CsBiC₄ is metallic, so its band gap is 0 eV.

With a band gap of 2.87 eV, C₅H₆ClN₃O₂ is a semiconductor.

C₂₆H₁₆ is known to have a band gap of about 1.4 eV.

NiC₂(SN)₂ is a semiconductor with a band gap of 2.5 eV.

The band gap of Y₂C is 0 eV, as it is metallic.

Sc₃CoC₄ is a metal (Eg = 0 eV).

The band gap of ThC₂ is 0 eV, as it is metallic.

How wide is the band gap in SiC (α)? It's around 3.0 eV.

V₂AlC is a metal, with no band gap.

C (diamond) is an insulator whose band gap is approximately 5.47 eV.